The valence and conduction bands of CuN3 are separated by 4.17 eV.

The valence and conduction bands of LaOCuSe are separated by approximately 2.8 eV.

Going from Cu2Ga4Te7 to CsCu2Br3, the band gap rises from 1.04 eV to 3.89 eV.

CuCrSnSe4 ($E_g$ = 0.5 eV) is a semiconductor.

Another example is SrCu2O2, with a band gap of 3.3 eV.